The valence and conduction bands of europium(II) hydride (EuH₂) are separated by 1.85 eV. LiEuAsS₃ is a semiconductor whose bandgap is 2.0 eV. The valence and conduction bands of Ba1.9Eu0.1MgSi2O7 are separated by 6.89 eV. It takes 2.64 eV to lift an electron across the bandgap of EuV₂BiO₈.